Mn5SiB2
Band-gap energy: 0 eV

ruthenium monosilicide
Band-gap energy: 0.26 eV

silica (SiO2)
Band-gap energy: 9.0 eV

cadmium metasilicate (CdSiO3)
Band-gap energy: 5.1 eV